Cu2ZnSn0.1Ge0.9S4's band gap is 2.2 eV.

The accepted value for the band gap of HfGeTe4 is 0.6 eV.

Iron digermanide has no band gap: it is a metal.

The band gap of manganese monogermanide (MnGe) is 0 eV, as it is metallic.